Values from experiment

## NaLuP2S6 (P-1, 298 K)
Experimental results
unit cell: 21.83 Å³ per atom

## C10H9NO2 (P21, 294 K)
Experimental results
unit cell: 9.85 Å³ per atom

## Ba0.96Eu0.04ScO2F (Pm-3m, 100 K)
Experimental results
unit cell: a = 4.158 Å

## C6H14ON6 (P-1, 173 K)
Experimental results
unit cell: 8.55 Å³ per atom

## Zr4Pt2N (Fd-3m, powder)
Experimental results
unit cell: a = 12.43 Å

## C4H10I3NZr (P-1, 223 K)
Experimental results
unit cell: 15.13 Å³ per atom

## Dy2Ni2Ga0.2Al0.8 (Immm)
Experimental results
unit cell: a = 4.173 Å, b = 5.385 Å, c = 8.315 Å

## Ti3AlC2 (P63/mmc, powder)
Experimental results
unit cell: c = 18.578 Å